The conduction band of Zn0.92Cd0.08Se lies 2.61 eV above its valence band. Zn2TiO4 is a wide-gap material whose band gap is about 3.44 eV.